CsCdDySe₃
Band gap: 2.57 eV

Cs3Sb1.48Bi0.52Cl9
Band gap: 2.83 eV